| Crystal | E_g (eV) |
|---|---|
| B4Rh4Tm | 0 |
| Ba2Ca(BO2)6 | 6.97 |
| Mg10Ir19B16 | 0 |
| titanium diboride (TiB2) | 0 |
| YRuB2 | 0 |
| Re7B3 | 0 |
| dicobalt boride (Co2B) | 0 |
| ErIr4B4 | 0 |
| BBO (BaB2O4) | 6.2 |
| osmium diboride (OsB2) | 0 |